{"formula": "Xe (Fm-3m, limit of the j=3/2 exciton series)", "source": "lab-measured", "band gap [eV]": 9.33}